Another example is Bi12O15Cl6, with a band gap of 2.54 eV. Take the band gap of CuNbO3 (monoclinic) to be about 2.0 eV. With a band gap of 1.0 eV, LaOBiS2 is a semiconductor. IGZO is known to have a band gap of about 3.5 eV. The band gap of Ce2TeO2 is 2.1 eV. With a band gap of 5.05 eV, dicalcium stannate (Ca2SnO4) is an insulator.